Table 5. Bandgap of some solids
Material	E_g (eV)
CsSnCl1.5Br1.5	2.26
InSb2Se4Br	1.35